The energy gap of GePb4Se5 is 0.35 eV.

BaCu2Ge0.3Sn0.7Se4 has an energy gap of 1.57 eV.

Cu1.97Zn0.98Ge0.09Si0.93Se4 possesses an energy gap of 2.04 eV.

Consider Hg4BiSe2Cl5, which has an energy gap of about 2.53 eV.

For CuBiSeCl2, the energy gap is 1.33 eV.

Ga0.90In0.10Se ($E_g$ = 1.92 eV) is a semiconductor.

Ag2ZrF2(SeO3)2's energy gap is approximately 3.12 eV.

For Tl4SnSe4, $E_g$ = 1.5 eV.

Strontium monoselenide (SrSe) has a wider energy gap (3.81 eV) than Pb2GeSe4 (1.42 eV).